Gap
- CuGa0.3Al0.7O2: 2.1 eV
- copper gallium ditelluride: 1.23 eV
- Al0.4Ga0.6Sb: 1.16 eV
- PtGa2: 0 eV
- Ga0.8In1.2Se3: 2.19 eV
- gallium orthophosphate: 7.1 eV